Sr₂GeSe₄ is a semiconductor. Its band gap is 2.0 eV. LiSAF (LiSrAlF₆) is an insulator whose band gap is 10.4 eV. Sr₂Si₅N₈ has a band gap of 4.68 eV. The band gap in SrSi₆N₈ amounts to approximately 3.6 eV. SrPt₂Sb₂ has no band gap: it is a metal. SrY₂S₄ is a wide-gap material with a band gap of 3.1 eV.